$E_g$(LiNb0.94Ta0.06O3) = 3.87 eV. The band gap in LiNb0.55Ta0.45O3 amounts to around 3.97 eV. Li2ZnSnSe4 is a semiconductor. Its band gap is 2.0 eV. What is the band gap of LiMo6Se8? It has none, as it is a metal. LaAl3Au is metallic, so its band gap is 0 eV. Take the band gap of LaOMnAs to be around 1.07 eV.